Laboratory data

H13PtC3N3Cl2O (P-1, 200 K) was studied experimentally, and its unit cell equals 10.12 Å³ per atom.
Nb3.32Ge0.68 (Pm-3n) was studied experimentally, and its unit cell equals a = 5.179 Å.
As measured, Cs2Sn0.95In0.05I5.95 (Fm-3m) is found to have a unit cell of a = 11.629 Å.
As measured, CsFeF3 (P63/mmc) is found to have a unit cell of a = 6.164 Å, c = 14.87 Å, 16.31 Å³ per atom.
As measured, H8C6BrN (Pnma, 173 K) is found to have a unit cell of a = 12.973 Å, b = 6.491 Å, c = 8.327 Å, 10.96 Å³ per atom.
As measured, UMnAsO (P4/nmm) is found to have a unit cell of a = 3.869 Å, c = 8.525 Å.
NaErCl4 (P2/c) was studied experimentally, and its unit cell equals a = 6.322 Å, b = 7.598 Å, c = 6.742 Å.
C5H7O2N3 (P21/c, 290 K) was studied experimentally, and its unit cell equals 10.00 Å³ per atom.
CH4O2N4 (P-1, 294 K) was studied experimentally, and its unit cell equals 9.70 Å³ per atom.
Ca1.9Sr0.1RuO4 (Pbca, layered perovskite, orthorhombic Pbca) was studied experimentally, and its unit cell equals a = 5.349 Å, b = 5.342 Å, c = 12.322 Å.
Cs2Hg3Sn2S8 (P-1) was studied experimentally, and its unit cell equals b = 7.878 Å.
As measured, Na6Ge2Se7 (C2/c, 293 K) is found to have a unit cell of 26.40 Å³ per atom.